Manganese gallium sulfide (MnGa2S4) has a wider band gap (3.47 eV) than Na8Mn2(Ge2Se6)2 (1.95 eV).

How wide is the band gap in Na2MnGe2Se6? It's 1.93 eV.

Manganese monophosphide has a band gap of 0 eV. It is a metal.

MnU6 has a band gap of 0 eV. It is a metal.

The valence and conduction bands of manganese gallium selenide are separated by 2.5 eV.